The band gap of holmium orthochromite is around 3.29 eV.

CsZnHoTe3 is characterized by a band gap of 2.12 eV.

HoNi0.92Sb has a 0.15 eV band gap.

HoFe0.5Cr0.5O3 has a 1.94 eV band gap.